{"formula": "Fe2O3 (R-3c, powder): Change of the hexagonal lattice constant a of hematite per mol% of Fe replaced by Al (Al/(Al+Fe), 0 to 18 mol%), with the effect of structural OH separated out by multiple regression; negative means contraction", "source": "experimental", "value [Å per mol% Al]": -0.00183}